Gap
- KIO3: 4.02 eV
- Bi2TeO5: 3.21 eV